| compound | Ce3+ absorption energy [eV], lab-measured |
|---|---|
| CaSc2O4 (Pnma) | 2.76 |